Values from experiment

## BaCdVO(PO4)2 (Pca21, orthorhombic low-temperature phase)
Lab-measured results
magnetic order: antiferromagnetic

## LaMnGe (P4/nmm, at 2 K, by neutron diffraction, on a powder)
Lab-measured results
magnetic order: antiferromagnetic

## CeErS3 (Pnma, down to 2 K, by magnetic susceptibility, on a powder)
Lab-measured results
magnetic order: none

## SmRuAsO (P4/nmm, of the Sm moments, by magnetisation and heat capacity, on a polycrystal, at low temperature, for Sm)
Lab-measured results
magnetic order: antiferromagnetic

## Ni12P7Pr2 (P-6, down to 2 K, by SQUID magnetometry)
Lab-measured results
magnetic order: none

## Pd3Fe (Pm-3m, atomically ordered cubic (Cu3Au type), 300 K)
Lab-measured results
magnetic order: ferromagnetic

## Pu (P21/m)
Lab-measured results
magnetic order: none

## Fe3Ge (P63/mmc, by magnetisation and Mössbauer measurements)
Lab-measured results
magnetic order: ferromagnetic

## Bi2NiMnO6 (C2, ceramic, monoclinic rock-salt ordered double perovskite)
Lab-measured results
magnetic order: ferromagnetic

## Sr2Fe2O5 (Ima2)
Lab-measured results
magnetic order: antiferromagnetic

## KFeO2 (Pbca, with nearest Fe neighbours antiparallel, at 10 K, by neutron diffraction, on a powder)
Lab-measured results
magnetic order: antiferromagnetic

## Sr2NiMoO6 (I4/m, of the Ni moments, k = (1/2, 0, 1/2), by neutron diffraction, on a powder, at low temperature, for Ni)
Lab-measured results
magnetic order: antiferromagnetic

## Ti6Sn5 (P63/mmc, by magnetic susceptibility)
Lab-measured results
magnetic order: none

## Sr2CuO3 (Immm, orthorhombic, linear Cu-O chains, 2 K)
Lab-measured results
magnetic order: antiferromagnetic

## Pt (Fm-3m, at any temperature)
Lab-measured results
magnetic order: none

## YbRhSn (P-62m, by magnetic susceptibility and specific heat)
Lab-measured results
magnetic order: antiferromagnetic